Reported measurements

By experiment, one obtains for CeMnSi (P4/nmm) a unit cell of c = 7.285 Å.
Measurements on CaFeClO2 (C2/m, 295 K) yield a unit cell of a = 9.969 Å, b = 3.811 Å, c = 8.735 Å.
By experiment, one obtains for Ag0.3Te0.7 (Pm-3m) a unit cell of a = 3.06 Å.
By experiment, one obtains for K3Ta2Ag3S8 (C2/c) a unit cell of 25.37 Å³ per atom.
Measurements on Ni0.86Co0.11Bi0.99As1.02O5 (P-1) yield a unit cell of a = 5.234 Å.
By experiment, one obtains for Ni0.224Pt0.776 (Fm-3m) a unit cell of a = 3.861 Å.
By experiment, one obtains for Cu2SO4 (Fddd) a unit cell of b = 10.86 Å.
By experiment, one obtains for DyTiFe11 (I4/mmm, 200 K) a unit cell of a = 8.486 Å, c = 4.776 Å.
Measurements on InAgP2Se6 (P-31c) yield a unit cell of a = 6.483 Å, c = 13.33 Å, 24.26 Å³ per atom.
Measurements on YMn0.9Cu0.1O3 (P63cm, doped, hexagonal, 300 K) yield a unit cell of a = 6.159 Å, c = 11.388 Å.
By experiment, one obtains for SmHO (Fm-3m) a unit cell of a = 5.466 Å.
Measurements on NaH2C3SCl2O4 (P21/c, 153 K) yield a unit cell of 13.32 Å³ per atom.
Measurements on GdFe4P12 (Im-3) yield a unit cell of a = 7.795 Å.
Measurements on Tm2FeAl4Ge2 (I4/mmm, polycrystal) yield a unit cell of c = 19.422 Å.
By experiment, one obtains for Fe3Mo3N (Fd-3m, powder) a unit cell of a = 11.078 Å.
Measurements on AgC2O4NH2ICl (Pca21, 295 K) yield a unit cell of a = 14.503 Å, b = 5.104 Å, c = 10.202 Å, 15.73 Å³ per atom.
Measurements on Na3SbO4 (P2/c) yield a unit cell of 12.21 Å³ per atom.
By experiment, one obtains for EuInPd (Pnma) a unit cell of a = 7.474 Å, b = 4.464 Å, c = 8.529 Å, 23.71 Å³ per atom.
By experiment, one obtains for TeIr (P63/mmc) a unit cell of a = 3.939 Å, c = 5.386 Å, 18.09 Å³ per atom.
By experiment, one obtains for Sb2Te3 (R-3m) a unit cell of a = 4.271 Å, c = 30.459 Å.
Measurements on C11H8N2OPbS (P-1, 173 K) yield a unit cell of 11.57 Å³ per atom.
By experiment, one obtains for ZnH12C5N4Cl2O (P-1, 100 K) a unit cell of 11.14 Å³ per atom.
By experiment, one obtains for Gd26Ru8In9 (P4/mbm, polycrystal) a unit cell of c = 15.998 Å.
By experiment, one obtains for C7H6ClNO4S (P-1, 298 K) a unit cell of 11.39 Å³ per atom.
Measurements on Ni0.8Fe0.2Se2 (Pa-3, cubic pyrite) yield a unit cell of a = 5.884 Å.
Measurements on ErPt2Al3 (Cmmm, polycrystal, 295 K) yield a unit cell of a = 10.773 Å, b = 18.66 Å, c = 4.131 Å.
By experiment, one obtains for SmGa8Cu4 (P6/mmm, 298 K) a unit cell of a = 8.865 Å, c = 8.607 Å, 15.02 Å³ per atom.
Measurements on YbRh1.94Co0.06Si2 (I4/mmm) yield a unit cell of a = 4.008 Å, c = 9.855 Å.
Measurements on GdVO4 (I41/amd, powder) yield a unit cell of a = 7.18 Å, c = 6.33 Å.
By experiment, one obtains for CeIrSi3 (I4mm, polycrystal, 295 K) a unit cell of a = 4.247 Å, c = 9.701 Å.
Measurements on YbB12 (Fm-3m, 293 K) yield a unit cell of a = 7.463 Å, 7.99 Å³ per atom.
By experiment, one obtains for EuIn2Ni (Cmcm) a unit cell of a = 4.39 Å, b = 10.644 Å, c = 7.673 Å, 22.41 Å³ per atom.